Another example is Ni(CN)2, with a band gap of 2.0 eV. Cs3Bi1.2Sb0.8Br9 exhibits a band gap of 2.47 eV. The band gap in Cs2Sn0.5Ti0.5Br6 amounts to 1.82 eV. The accepted value for the band gap of BiI0.3Br0.7 is 0.2 eV.